BaPS3
Band gap: 4.3 eV

TlSbS2
Band gap: 1.56 eV